Bandgap
- AgScO2: 3.8 eV
- scandium monophosphide: 1.1 eV
- Gd1.05Sc0.95Se3: 1.2 eV
- Ba3Sc2Cu2Se2O5: 3.09 eV
- scandium bromide (ScBr3): 3.5 eV
- B12Sc: 0 eV